CsSnIBr2 possesses an energy gap of 1.65 eV. CsBr has a 7.3 eV energy gap. BiSBr is a semiconductor. Its energy gap is 1.88 eV. The conduction band of NaBr lies 7.5 eV above its valence band. BiBr0.5I0.5 and HgBr2 have energy gaps of 0.1 and 3.6 eV, respectively. CsHgBr3 has an energy gap of 3.0 eV. The energy gap of RbPb2Br4I is approximately 2.94 eV. Consider BiSeBr, which has an energy gap of 1.5 eV. CsEuBr3's energy gap is 2.9 eV.